| Compound | E_g (eV) |
|---|---|
| EuScCuS3 | 1.63 |
| Sc | 0 |
| GdScS3 | 2.1 |
| Sr2ScO3CuSe | 2.95 |
| Ru2Sc | 0 |
| Sc3Rh | 0 |
| KSc(SeO3)2 | 5.4 |
| B2OsSc | 0 |
| Re2Sc | 0 |
| Lu0.5Sc0.5FeO3 | 1.75 |